Some typical values of the energy gap are 3.18 eV for LaBS3, 0 eV for PrB2Rh2C, 0 eV for AlBMo and 5.33 eV for Zn2BHO4.